With a band gap of around 4.75 eV, Zn0.5Mg0.5Ga2O4 is a wide-gap material. What is the band gap of UGa₂? It has none, as it is a metal. For YGa₂, the band gap is zero. InGaZnO₄ is a wide-gap material. Its band gap is 3.5 eV.